Some typical values of the band-gap energy are 4.68 eV for Sr2Si5N8 and 3.5 eV for HfNCl.